LiLaMgWO6 exhibits a band gap of approximately 3.7 eV. The band gap of LaAgSb2 is 0 eV, as it is metallic.